La5Cu6.33O4S7 has a 2.0 eV forbidden gap.

Tetraarsenic tetrasulfide (As4S4) is a semiconductor. Its forbidden gap is around 2.5 eV.

The valence and conduction bands of LiEuAsS3 are separated by 2.0 eV.

The forbidden gap in Cu3TbS3 amounts to around 1.62 eV.

How wide is the forbidden gap in Hg3Bi2S2Cl8? It's approximately 3.26 eV.

With a forbidden gap of 2.44 eV, Cs2Sn2S6 is a semiconductor.